## Zr (Im-3m, polycrystal, 295 K): Pressure derivative K0' = dK/dP of the bulk modulus of bcc (beta) Zr at zero pressure (positive: stiffens on compression), from a Vinet fit to volumes measured at 35-80 GPa and room temperature, with V0 fixed at 22.6 A^3/atom and K0 = 95.4 GPa
Experimental results
value: 3.15 1